Reported measurements

Experiments find that TiPd (Pm-3m) has a unit cell of a = 3.18 Å, 16.1 Å³ per atom.